Table 7. Band-gap energy of some solids
Material	$E_g$ (eV)
Cu2ZnSn0.5Ge0.5S4	1.94
Li2Ga2GeS6	3.51
Ge2SeS	1.28
Na2Ga2GeS6	3.29
LiGe2N3	4.16
Hf3Ge	0
UNi2Ge2	0
Ag2GeTe3	0.25
Ag2BaGeS4	2.12
Ag4Ge	0